Y5Si3 is a metal ($E_g$ = 0 eV). Y2Ir2O7 is known to have a band gap of approximately 0.4 eV. YPd2B2C has a band gap of 0 eV. It is a metal. For YGeAu, the band gap is zero.